Nickel(II) phosphate (Ni3(PO4)2) (E_g = 4.74 eV) is a wide-gap material. KAg2PS4's gap is about 2.92 eV.